For Ca2GeGa2S6O, $E_g$ = 3.15 eV.

Consider gallium fluoride, which has a band gap of about 9.8 eV.

Take the band gap of Zn0.9Ge0.9Ga0.2N2 to be about 3.05 eV.

What is the band gap of HfV2Ga4? It has none, as it is a metal.